[experimental] Ni2SbTe2 (P63/mmc): unit cell = a = 3.909 Å, c = 15.682 Å, 20.75 Å³ per atom
[experimental] NaTiSi2O6 (C2/c, 260 K): unit cell = 10.94 Å³ per atom
[experimental] C3H7PO4N (P-1, 293 K): unit cell = 8.98 Å³ per atom
[experimental] CsPbCl3 (Pnma, powder): unit cell = c = 7.912 Å
[experimental] CsCO2N6 (P21/c, 173 K): unit cell = 15.32 Å³ per atom
[experimental] B5H9 (I4mm): unit cell = a = 7.16 Å, c = 5.38 Å, 9.85 Å³ per atom
[experimental] BaF2 (Fm-3m): unit cell = a = 6.193 Å
[experimental] Zr0.9934Ba0.0066O2 (P42/nmc, nanostructure, 295 K): unit cell = a = 3.592 Å, c = 5.192 Å
[experimental] UCdO4 (Cmmm, powder): unit cell = a = 6.849 Å
[experimental] Ba2CoO4 (Pnma): unit cell = a = 7.65 Å, b = 5.85 Å, c = 10.337 Å, 16.52 Å³ per atom
[experimental] C10Mn2O10 (C2/c, powder, 298 K): unit cell = b = 7.102 Å
[experimental] K2SeO4 (Pna21): unit cell = a = 22.716 Å, b = 10.339 Å, c = 5.967 Å, 16.68 Å³ per atom
[experimental] FeO2 (P1): unit cell = 14.21 Å³ per atom
[experimental] C16H10O4S10 (P-1, 110 K): unit cell = a = 8.117 Å, b = 9.283 Å, c = 14.75 Å
[experimental] HfSi2 (Cmcm): unit cell = a = 3.672 Å, b = 14.57 Å, c = 3.641 Å, 16.23 Å³ per atom
[experimental] Ti2GeC (P63/mmc, powder): unit cell = a = 3.078 Å